Tl2GeS3
Band gap: 2.3 eV

Ba3S(GeOS3)
Band gap: 3.63 eV

RuS1.96
Band gap: 1.38 eV

InPS4
Band gap: 3.44 eV